Experimental results

Researchers measured Hg2GeSe4 (I-4) and found that its unit cell is a = 5.679 Å, c = 11.258 Å, 25.93 Å³ per atom.

When YSi2 (P6/mmm) is measured, the unit cell is a = 3.83 Å, c = 4.14 Å, 17.53 Å³ per atom.